Take the bandgap of KTa0.5Nb0.5O3 to be about 3.6 eV.

With a bandgap of around 4.46 eV, Ga₄B₂O₉ is a wide-gap material.

How wide is the bandgap in CsGeB₃O₇? It's about 5.76 eV.

LiNb0.75Ta0.25O3 possesses a bandgap of 4.1 eV.